Experimental results

Sr2MnO4 (I4/mmm) was studied experimentally, and its unit cell equals a = 3.787 Å, c = 12.496 Å, 12.80 Å³ per atom.
As measured, C3H11O6N15 (P-1, 298 K) is found to have a unit cell of 9.35 Å³ per atom.
CuSbSe1.92S0.08 (Pnma, 296 K) was studied experimentally, and its unit cell equals a = 6.304 Å, b = 3.98 Å, c = 14.989 Å.
BaYbCo4O7 (Pna21) was studied experimentally, and its unit cell equals a = 10.893 Å, b = 6.251 Å, c = 10.187 Å, 13.34 Å³ per atom.